Experimental results

When Gd3Y(FeO3)4 (Pnma) is measured, the unit cell is a = 5.606 Å, b = 7.675 Å, c = 5.333 Å. Researchers measured TbCuAs2 (P4/nmm, powder, ZrCuSi2 type, 11 K) and found that its unit cell is a = 3.882 Å, c = 9.867 Å. Researchers measured La1.93Sr0.07CuO4 (Cmce) and found that its unit cell is a = 5.362 Å, b = 13.218 Å, c = 5.374 Å. Researchers measured Na2Ge2S5 (Cmcm) and found that its unit cell is a = 12.847 Å, b = 12.901 Å, c = 10.476 Å, 24.11 Å³ per atom. When EuPrCuSe3 (Pnma, orthorhombic Eu2CuS3 type, Pnma setting, 293 K) is measured, the unit cell is a = 10.915 Å, b = 4.14 Å, c = 13.357 Å. When Nb3Tl (Pm-3n) is measured, the unit cell is a = 5.297 Å, 18.58 Å³ per atom. When Eu2Pb (Pnma) is measured, the unit cell is a = 7.87 Å, b = 5.4 Å, c = 10.03 Å, 35.52 Å³ per atom. Researchers measured C14H16Cl2N2O6 (P-1, 180 K) and found that its unit cell is a = 4.966 Å, b = 7.477 Å, c = 11.845 Å. Researchers measured NpCuPO (P4/nmm, 100 K) and found that its unit cell is a = 3.773 Å. When BaAlGeH (P3m1, powder, 295 K) is measured, the unit cell is a = 4.344 Å. Researchers measured Pb2VO(PO4)2 (P21/c, monoclinic layered vanadophosphate, P12_1/a1 setting) and found that its unit cell is a = 8.747 Å, b = 9.016 Å, c = 9.863 Å. When CoBi6S2O16 (C2, 293 K) is measured, the unit cell is 14.26 Å³ per atom. Researchers measured ErMnO3 (P63cm, polycrystal) and found that its unit cell is a = 6.115 Å, c = 11.408 Å. Researchers measured Sb1.74Cr0.26Te3 (R-3m, film) and found that its unit cell is c = 30.308 Å. When FeSe0.5Te0.5 (P4/nmm, tetragonal PbO-type, 300 K) is measured, the unit cell is a = 3.79 Å, c = 6.02 Å. When AsS (P21/c, 293 K) is measured, the unit cell is 24.96 Å³ per atom. When Zr2AlC (P63/mmc, polycrystal) is measured, the unit cell is a = 3.324 Å, c = 14.571 Å. When Ca4Ag0.948Mg (F-43m) is measured, the unit cell is a = 14.858 Å. Researchers measured CsNb4Br11 (Pmma) and found that its unit cell is a = 17.04 Å, b = 7.31 Å, c = 7.01 Å, 27.29 Å³ per atom. When Tl2MnSnTe4 (I-42m) is measured, the unit cell is a = 8.45 Å. Researchers measured Lu8C3ClO25 (P63, 293 K) and found that its unit cell is a = 9.354 Å, c = 14.415 Å, 14.76 Å³ per atom. Researchers measured SrPb3 (P4/mmm) and found that its unit cell is a = 4.955 Å, c = 5.025 Å, 30.84 Å³ per atom. Researchers measured LiCoMnO4 (Fd-3m, powder, cubic normal spinel, 300 K) and found that its unit cell is a = 8.06 Å. When Si2H18C6S (C2/c, 100 K) is measured, the unit cell is 10.43 Å³ per atom. Researchers measured Ho2SiSO4 (Pbcm) and found that its unit cell is a = 6.059 Å, b = 6.904 Å, c = 10.649 Å, 13.92 Å³ per atom. Researchers measured Rh0.5Pd0.5 (Fm-3m, fcc solid solution, 300 K) and found that its unit cell is a = 3.845 Å. Researchers measured VSb2 (I4/mcm, 293 K) and found that its unit cell is a = 6.554 Å, c = 5.637 Å, 20.18 Å³ per atom. When ZnAu2(CN)4 (P6222, 100 K) is measured, the unit cell is a = 8.397 Å, c = 20.922 Å. Researchers measured NbC0.57N0.43 (Fm-3m) and found that its unit cell is a = 4.446 Å. When ZnO (P63mc, powder, wurtzite, 298 K) is measured, the unit cell is a = 3.249 Å, c = 5.206 Å. When Co3C10O9 (C2/c) is measured, the unit cell is 15.91 Å³ per atom. When TiInCu2 (Fm-3m) is measured, the unit cell is a = 6.222 Å, 15.05 Å³ per atom.